Consider BaBiTe3, which has a band gap of around 0.26 eV.

The conduction band of caesium bismuth bromide (Cs3Bi2Br9) lies 2.54 eV above its valence band.

How wide is the band gap in Bi2MoO6? It's about 2.7 eV.

The accepted value for the band gap of Bi2Mo2O9 is 3.1 eV.

PbBi2Se4 possesses a band gap of about 0.32 eV.

Take the band gap of BiMn2O5 to be around 1.2 eV.